Band gap
- Ti0.99Sn0.01O2: 3.32 eV
- TiNi₂Sn: 0 eV
- TiOsP: 0 eV
- cesium titanium bromide: 1.8 eV
- CsLa₂Ti₂NbO₁₀: 3.85 eV
- Nb0.875Ti0.125: 0 eV